Cd0.9432Zn0.0568Te ($E_g$ = 1.55 eV) is a semiconductor. For BiCuTeO, $E_g$ = 0.4 eV. $E_g$(Zn3V2TeO10) = 2.96 eV. Another example is KAl0.33Te1.67O6, with a band gap of around 2.05 eV. Tl2Hg3Te4 has a band gap of 0.9 eV. Going from Rb2TeI6 to Cd0.9Zn0.1Te, the band gap rises from 1.43 eV to 1.57 eV. The conduction band of Tl2TeBr6 lies 2.06 eV above its valence band. The band gap of CuTe2Cl is about 1.2 eV. The accepted value for the band gap of CdTe is around 1.48 eV.